Ge10Rh4Y5 is a metal (E_g = 0 eV).

Rh3Th7 has an energy gap of 0 eV. It is a metal.

B4Rh4Th is a metal (E_g = 0 eV).

With an energy gap of approximately 1.2 eV, RhAsS is a semiconductor.

Ge3Rh5 is a metal, with no energy gap.

What is the energy gap of CeRhAl4Si2? It has none, as it is a metal.

CeRh has no energy gap: it is a metal.

The energy gap in BiRhO3 amounts to 1.3 eV.

ReSeS (E_g = 1.39 eV) is a semiconductor.

VRe3 has no energy gap: it is a metal.